Measured properties

Bi2Rh (P21/c, powder, monoclinic alpha, 300 K) was studied experimentally, and its unit cell equals b = 6.79 Å, c = 6.96 Å.

As measured, Mn0.5Co0.5Ge (P213, cubic B20, 300 K) is found to have a unit cell of a = 4.72 Å.

As measured, Co2TiSn (Fm-3m) is found to have a unit cell of a = 6.08 Å.

As measured, RbDyS2 (R-3m, 293 K) is found to have a unit cell of a = 4.06 Å, c = 22.89 Å, 27.2 Å³ per atom.

Zr0.67Ti0.33O2 (P42/nmc) was studied experimentally, and its unit cell equals a = 3.54 Å, c = 5.23 Å.

K3Nb3Si2O13 (P-62c, 293 K) was studied experimentally, and its unit cell equals a = 9.01 Å, c = 8.03 Å, 13.4 Å³ per atom.

As measured, C9H8BrNO (P-1, 298 K) is found to have a unit cell of a = 7.47 Å, b = 7.53 Å, c = 9.41 Å.

EuCo1.5Ni0.5P2 (I4/mmm) was studied experimentally, and its unit cell equals a = 3.81 Å, c = 11.08 Å.

Ca1.98Na0.02Mg0.01Al0.01Si1.00O4 (Pnma) was studied experimentally, and its unit cell equals a = 11.21 Å, b = 6.75 Å, c = 5.07 Å.

BaV3O8 (P21/m, powder, monoclinic) was studied experimentally, and its unit cell equals a = 7.43 Å, b = 5.55 Å, c = 8.2 Å.

As measured, C2H5O4N8 (P-1, 298 K) is found to have a unit cell of 9.9 Å³ per atom.

As measured, LiCo2P4O10F4 (C2/c, 120 K) is found to have a unit cell of 12.5 Å³ per atom.

As measured, SrRu4Sb12 (Im-3, powder) is found to have a unit cell of a = 9.29 Å.

H5C4N3Cl2 (P-1, 123 K) was studied experimentally, and its unit cell equals 12.2 Å³ per atom.

As measured, Ho2Ni2In (Cmmm, powder, orthorhombic Mn2AlB2-type, 20.2 K) is found to have a unit cell of a = 3.92 Å, b = 14.2 Å, c = 3.67 Å.

C15H19S6 (P-1, 294 K) was studied experimentally, and its unit cell equals 11.3 Å³ per atom.